composition & method & unit cell \\
\hline
Cu2GeS1.2Se1.8 (Imm2) & experiment & a = 11.626 Å, b = 3.883 Å, c = 5.376 Å \\
Tl2SeO4 (Pnma) & experiment & a = 7.939 Å, b = 6.084 Å, c = 10.965 Å, 18.91 Å³ per atom \\
RbCaZrF7 (Cmcm, powder) & experiment & b = 11.13 Å \\
C10H8CdI2N2 (Cmmm, 270 K) & experiment & a = 11.792 Å, b = 13.118 Å, c = 4.159 Å, 13.98 Å³ per atom \\
CsGaS2 (C2/c, monoclinic KFeS2 type, chains, 293 K) & experiment & a = 7.388 Å, b = 12.128 Å, c = 5.899 Å \\
BiI3O9 (P21/c) & experiment & 15.37 Å³ per atom \\
NaHS (P21/m, powder, 4 K) & experiment & a = 3.916 Å, b = 4.454 Å, c = 5.938 Å \\
YB3H18C2S (P21/c) & experiment & 9.78 Å³ per atom \\